Some typical values of the band gap are 0 eV for AlBMo, 0 eV for Mo5Ge3, 4.6 eV for Ge0.969Ga0.026Mo0.005O2, 4.57 eV for Na2MoO4, 0 eV for Mo3Re and 0 eV for GaMo3.